CuAlBr3Cl is a wide-gap material whose gap is around 4.39 eV. Going from Cs2FeAgCl6 to ferric oxychloride (FeOCl), the gap rises from 1.55 eV to 1.9 eV. The accepted value for the gap of Ce4Si3S12 is 2.38 eV. For CePd5Al2, the gap is zero. Ce3I(SiS4)2 possesses a gap of approximately 2.92 eV.